What is the band gap of Li2CdGeSe4? It is about 2.5 eV.

For ZnSc2S2.8Se1.2, E_g = 1.83 eV.

The accepted value for the band gap of CuSeO3 is around 3.9 eV.

How wide is the band gap in AgGaSe2? It's 1.8 eV.

The band gap of CsSc(SeO3)2 is about 5.2 eV.

Another example is ScP, with a band gap of about 1.1 eV.